UBi₂
Band gap: 0 eV

UPt₅
Band gap: 0 eV

UPt₄Ir
Band gap: 0 eV

UPt₂Sn
Band gap: 0 eV